Cu2Se exhibits a gap of around 1.2 eV. Li2In2SiSe6 is known to have a gap of around 2.54 eV. Cu2BaSnSeS3 exhibits a gap of 1.8 eV. The gap in BaHgSe2 amounts to approximately 1.56 eV.